The bandgap in Rb2AgPS4 amounts to 2.6 eV.

AgBi2 has no bandgap: it is a metal.

Another example is K2Ag2SnS4, with a bandgap of 2.66 eV.

Ag5Cd8 has no bandgap: it is a metal.